TlSbP₂S₆'s band gap is 2.34 eV.

Sb₂PbO₆ is a wide-gap material whose band gap is around 3.54 eV.

The band gap of Ca6As1.01Sb0.99N2 is about 1.5 eV.

Ca₂InSbO₆ is a wide-gap material with a band gap of 4.5 eV.

It takes approximately 0.17 eV to lift an electron across the band gap of cobalt diantimonide.

BaSbPt has a band gap of 0 eV. It is a metal.